Band gap
- Li2BaSnS4: 3.07 eV
- Li2ZnGeS4: 4.07 eV
- Li2HfTeO6: 3.98 eV
- Li2ZrTeO6: 4.06 eV